composition, source, value [Fe atoms per tetrahedral site]
"Co3S4 (Fd-3m): Fraction of the tetrahedral (4-fold) cation sites held by Fe in Co2.94Fe0.06S4, as suggested by Mössbauer area ratios. Fe there is assigned as high-spin Fe3+. A random distribution would give 0.02, so Fe prefers this site to the octahedral one", experimental, 0.032